Rhenium trioxide is a metal, with no band gap.

BaO3Os has no band gap: it is a metal.

Take the band gap of strontium pyrotantalate (Sr2Ta2O7) to be 4.6 eV.

La5Cu6O4S7 has a band gap of 2.0 eV.